Table 2. Energy gap of some solids
Material	Eg (eV)
LaBr₃	5.3
Cs₂AgBr₂I	3.53
CsSnBr₂Cl	2.1
SrIBr	5.7
CuAlBrCl₃	4.39
Rb₃Sb₂Br₉	2.48